Take the band gap of CeV2BiO8 to be approximately 1.69 eV. V3N has a band gap of 0 eV. It is a metal. Cd2BiVO6 is characterized by a band gap of approximately 2.78 eV. V3Si has no band gap: it is a metal.